Consider thallium monoselenide (TlSe), which has a bandgap of around 0.74 eV. TlInGe2Se6 is a semiconductor whose bandgap is around 2.38 eV. The conduction band of TlBiP2Se6 lies 1.23 eV above its valence band. The accepted value for the bandgap of TlGaSnSe4 is about 1.95 eV. Thallium iodide has a 2.8 eV bandgap. What is the bandgap of TlFeTe2? It is about 0.42 eV.